Forbidden gap
- Tl₃Y: 0 eV
- TlMg: 0 eV
- Cs₂AgTlCl₆: 1.96 eV
- Tl₄PbTe₃: 0.19 eV
- thallous chloride (TlCl): 3.2 eV
- TlBiP₂Se₆: 1.23 eV
- dithallium tritelluride (Tl₂Te₃): 0.7 eV
- Tl₂Hg₃S₄: 2.05 eV
- thallium bismuth disulfide: 0.4 eV
- Lu0.5Tm0.5VO4: 3.66 eV